Some typical values of the band gap are 2.97 eV for TiOF2, 2.78 eV for Zn0.24Ga0.76N0.76O0.24, 1.1 eV for LaVO3 and 4.1 eV for Bi4Ge3O12.